Table 9. Band gap of some solids
Material	$E_g$ (eV)
AgGaGe2Se6	2.15
Tb4Ti(SeO)4	0.33
Pb2V2Se2O11	2.39
PrLuSe3	1.56
Nb3Se5Cl7	1.49
Cd0.45Mg0.55Se	2.82